The bandgap of Hf2InC is 0 eV, as it is metallic. C8H6Cl2N2 is a wide-gap material. Its bandgap is 3.8 eV. C14H14N2O2 is a semiconductor with a bandgap of 2.5 eV. Consider CF0.5, which has a bandgap of about 2.2 eV. The bandgap of Gd2CCl2 is around 0.39 eV. LuNi2B2C is a metal (Eg = 0 eV). With a bandgap of around 4.95 eV, C4H8N2O3 is a wide-gap material. With a bandgap of about 2.08 eV, C18H10Cl2O2S2 is a semiconductor. La2C3 is metallic, so its bandgap is 0 eV. C16H22Cl6F2N2Sn is a wide-gap material whose bandgap is around 4.24 eV.